AgTh2 has no bandgap: it is a metal.

Ag6PS5Br's bandgap is 1.95 eV.

How wide is the bandgap in argentous fluoride? It's about 2.8 eV.

The valence and conduction bands of Ag8SnSe6 are separated by about 0.82 eV.

It takes approximately 2.66 eV to lift an electron across the bandgap of K2Ag2SnS4.

AgLu has no bandgap: it is a metal.

Disilver telluride (Ag2Te) is a narrow-gap material whose bandgap is approximately 0.06 eV.

Ag2SnSe3 is known to have a bandgap of 0.81 eV.

Consider Cu0.68Ag0.3InTe2, which has a bandgap of around 0.9 eV.

Silver selenite's bandgap is approximately 3.72 eV.